Cesium molybdenyl iodate's band gap is about 3.1 eV. Lithium orthotantalate is a wide-gap material whose band gap is 4.65 eV. Gadolinium titanate (Eg = 3.5 eV) is a wide-gap material. Eg(Ba2ZnTeO6) = 3.52 eV. The accepted value for the band gap of sodium bismuthate is 2.6 eV. Sodium metavanadate is known to have a band gap of approximately 3.1 eV.